CeAl3Au (I4mm, 295 K) | measured | unit cell a = 4.332 Å
SnP2H16C6O6 (P21/c, 293 K) | measured | unit cell 10.64 Å³ per atom
Gd2Ni17 (P63/mmc) | measured | unit cell a = 8.43 Å, c = 8.04 Å, 13.02 Å³ per atom
SrMo0.9Ru0.1O4 (I41/a) | measured | unit cell a = 5.398 Å, c = 12.041 Å
Ca3Ru2O7 (Cmc21, orthorhombic double-layered perovskite (Ruddlesden-Popper n=2), a, setting, 4.5 K) | measured | unit cell a = 5.366 Å
Nb0.711Mn0.654Co1.635 (Fd-3m) | measured | unit cell a = 6.748 Å
FeH16C4N2Cl4 (Pbca, 110 K) | measured | unit cell a = 7.14 Å, b = 21.663 Å, c = 7.303 Å, 10.46 Å³ per atom
SrH4Cl2O2 (C2/c, 300 K) | measured | unit cell 13.43 Å³ per atom
LiCo0.9Al0.1O2 (R-3m) | measured | unit cell a = 2.814 Å, c = 14.066 Å
Sn0.652Pd2.68Ag0.668 (Pm-3m) | measured | unit cell a = 3.982 Å
P2H14C4N4O7 (P-1, 273 K) | measured | unit cell 9.15 Å³ per atom
Ag2GeS3 (Cmc21) | measured | unit cell a = 11.791 Å, b = 7.079 Å, c = 6.344 Å, 22.06 Å³ per atom